| Crystal | Bandgap (eV) |
|---|---|
| AgSbO₃ (ilmenite) | 2.4 |
| Cd₂GaAgS₄ | 2.28 |
| Ag0.65Bi0.45I2 | 1.5 |
| CdAg₂(PS₃)₂ | 2.49 |
| Ag₂GeS₃ | 1.98 |
| AgIO₃ | 3.4 |
| AgBi(PSe₃)₂ | 1.4 |
| CsAgTeS₃ | 2.4 |
| AgCd₂GaSe₄ | 1.7 |
| Cs₂AgSbBr₆ | 1.64 |